The conduction band of YOF lies 7.2 eV above its valence band. How wide is the band gap in Y2NiMnO6? It's about 1.68 eV. The band gap is 9.3 eV in Xe, against 3.65 eV in Cs2NaYI6.